It takes 3.6 eV to lift an electron across the energy gap of Na₂Zn₂S₃.

Consider sodium fluoride, which has an energy gap of about 11.5 eV.

NaYbS₂ is known to have an energy gap of 2.7 eV.

Another example is sodium nitrite, with an energy gap of 3.14 eV.